Values from experiment

composition & method & value [fraction of La replaced by Y] \\
\hline
La2Zr2O7 (Fd-3m, polycrystal): Approximate largest nominal fraction x of La replaced by Y in (La1-xYx)2Zr2O7 at which ceramics sintered at 1873 K stay single-phase pyrochlore; with more Y a defect-fluorite phase forms beside it & experiment & 0.4 \\